The band gap is 1.64 eV for TaIrGe and 3.8 eV for PbTa₄O₁₁.